Bandgap
- PuC: 0 eV
- MgNi3C: 0 eV